NbMg2 is metallic, so its band gap is 0 eV. For lead magnoniobate (Pb3MgNb2O9), the band gap is 3.41 eV. E_g(trimagnesium diantimonide) = 0.82 eV. The band gap of Mg(ScS2)2 is 3.0 eV.